Table 1. Band gap of some solids
Material	E_g (eV)
AlSnBO4	3.73
TbO2	2.0